Gap
- disilver telluride: 0.06 eV
- silver chloride (AgCl): 3.2 eV
- AgScO₂: 3.8 eV
- AgSbO₃ (ilmenite): 2.4 eV